Laboratory data

K2PtS2 (Immm) by measurement -> unit cell a = 3.59 Å
TlFeS2 (C2/m, powder) by measurement -> unit cell a = 11.64 Å, b = 5.31 Å, c = 6.82 Å
PbSeO3 (P21/m) by measurement -> unit cell a = 4.54 Å, b = 5.51 Å, c = 6.63 Å
Sm3Sb5O12 (I-43m) by measurement -> unit cell a = 11.04 Å, 16.8 Å³ per atom